KCa2Nb3O10 has a 3.5 eV band gap. Ca3GeO's band gap is approximately 0.8 eV. Consider Sr3Sc2Cu2Se2O5, which has a band gap of 2.9 eV. The valence and conduction bands of BaNb2O6 are separated by around 3.77 eV. The band gap of SrTaO2N is 2.1 eV. CuCo2O4 is known to have a band gap of 1.38 eV.